Silver tungstate is a wide-gap material with a bandgap of 3.21 eV. Consider Ag2Mo3Te3O16, which has a bandgap of 2.85 eV. Silver fluoride is a semiconductor with a bandgap of 2.8 eV. In2Cu0.9AgTe4 is a semiconductor whose bandgap is around 0.89 eV. The conduction band of AgAl0.2Ga0.8O2 lies around 2.31 eV above its valence band. The bandgap is 2.66 eV in K2Ag2SnS4, against 2.45 eV in AgBr0.75I0.25. AgAlGeSe4 is characterized by a bandgap of about 2.02 eV. With a bandgap of about 1.49 eV, Ba2CoO2Ag2Se2 is a semiconductor. CsAgSe4 is characterized by a bandgap of around 1.63 eV.